LaRhSn is a metal, with no band gap. $E_g$(CuGaSnSe4) = 1.42 eV. PbSnS3 has a band gap of approximately 1.05 eV. K3Rb3Zn4Sn3Se13 is known to have a band gap of 2.6 eV. The valence and conduction bands of Cu2ZnSn0.8Si0.2Se4 are separated by around 1.3 eV. For BaZr0.8Sn0.2O3, $E_g$ = 4.5 eV.